Take the band gap of trititanium tetranitride (Ti3N4) to be around 0.93 eV.

Another example is Zn0.9Ga0.1N0.1O0.9, with a band gap of approximately 2.82 eV.

Consider Li0.8Zn0.2Ge1.8Ga0.2N3, which has a band gap of approximately 3.54 eV.

SrCaTa2(NO2)2 has a band gap of 2.35 eV.

It takes approximately 1.8 eV to lift an electron across the band gap of strontium niobium oxynitride (SrNbO2N).

E_g(C10H4N4S4) = 2.61 eV.